With a forbidden gap of around 0.13 eV, CeFe4P12 is a narrow-gap material. Cobalt diphosphide is a narrow-gap material whose forbidden gap is 0.34 eV.